For GaPt, the band gap is zero. UPt5 has a band gap of 0 eV. It is a metal. Nb2Pt has a band gap of 0 eV. It is a metal. ThPt2B2C is a metallic conductor, and has no band gap. For La3Pt4, the band gap is zero. The band gap of UPt is 0 eV, as it is metallic.